| Material | Band gap (eV) |
|---|---|
| antimony telluroiodide | 1.28 |
| thorium (Th) | 0 |